$E_g$(Cu2BaSnSeS3) = 1.8 eV.

CuAl is a metal, with no forbidden gap.

CuGaSe0.75Te1.25 is a semiconductor. Its forbidden gap is around 1.44 eV.

Ca2CuO2Cl2 is a semiconductor. Its forbidden gap is 2.04 eV.

Sr2ScO3CuS has a 3.17 eV forbidden gap.

Cu2CdSnS4 exhibits a forbidden gap of about 1.38 eV.